Band gap
- SiP: 1.71 eV
- P₂Pd₃S₈: 2.12 eV